Experiments find that Na2S2O3 (P21/c) has a unit cell of 15.81 Å³ per atom.

Experiment gives CaPH5O6 (Cc, 90 K) a unit cell of 9.35 Å³ per atom.

Experiments find that K2MgH4 (I4/mmm) has a unit cell of a = 4.036 Å, c = 13.592 Å.

Experiments find that Co0.334Ni2.666Sn2S2 (R-3m) has a unit cell of a = 5.451 Å, c = 13.197 Å.